The forbidden gap is 2.01 eV for CsCdTmTe3, 5.4 eV for Tm2O3, 2.57 eV for SrTmCuS3 and 0 eV for UPtGa.